FeSi is known to have a gap of 0.06 eV. CeNi2Si2 has no gap: it is a metal. Another example is Ca3SiO, with a gap of 0.87 eV. The valence and conduction bands of Ag2SrSiS4 are separated by 2.08 eV. The gap in Mn15Si26 amounts to 0.7 eV. CeRh2Si2 is a metallic conductor, and has no gap. BaSi2 is a semiconductor whose gap is 1.3 eV. Ti5Si3 has a gap of 0 eV. It is a metal. Ag6HgSiSe6 is a semiconductor whose gap is about 1.0 eV. Li2ZnSiS4 is known to have a gap of about 3.9 eV.